Reported measurements

composition, source, value [GPa]
"USb (Fm-3m): Pressure at which USb transforms on compression from rocksalt (B1, Fm-3m) to the CsCl type (B2, Pm-3m), with considerable hysteresis on release; positive means rocksalt is the stable phase at ambient pressure", experimental, 9